ZnCaOS and Sr₂MgSi₂O₇ have forbidden gaps of 3.7 and 7.0 eV, respectively.

Eg(BiSnSbO₆) = 2.83 eV.

NaTaO₃'s forbidden gap is 4.0 eV.

What is the forbidden gap of KAl0.33Te1.67O6? It is 2.05 eV.

What is the forbidden gap of PrMnO₃? It is 1.0 eV.